## Nb0.1Ta0.9S2 (R3m, 3-layer polytype)
Measured results
unit cell: a = 3.337 Å, c = 17.88 Å

## CdH8Pb2C4Br2O4 (P-1, 293 K)
Measured results
unit cell: 14.27 Å³ per atom

## NiAs (P63/mmc)
Measured results
unit cell: a = 3.602 Å, c = 5.009 Å, 14.07 Å³ per atom

## CrI3 (C2/m)
Measured results
unit cell: b = 11.856 Å, c = 6.966 Å

## Mn2.7Co0.3TeO6 (R-3, 295 K)
Measured results
unit cell: a = 8.845 Å, c = 10.656 Å

## Na3AlH6 (P21/c)
Measured results
unit cell: 11.48 Å³ per atom

## YCuSn (P63mc, powder)
Measured results
unit cell: a = 4.513 Å, c = 7.274 Å

## Ti8Bi9O0.25 (P4/nmm, doped, tetragonal Ti8Bi9 type, 301 K)
Measured results
unit cell: a = 10.32 Å, c = 7.368 Å

## ScPd (Pm-3m)
Measured results
unit cell: a = 3.283 Å

## LaN (Fm-3m)
Measured results
unit cell: a = 5.29 Å, 18.50 Å³ per atom

## EuPd2As2 (I4/mmm, powder, ThCr2Si2-type, collapsed tetragonal, 300 K)
Measured results
unit cell: a = 4.33 Å, c = 10.17 Å

## Ba0.75Sr0.25TiO3 (P4mm)
Measured results
unit cell: a = 3.984 Å, c = 3.989 Å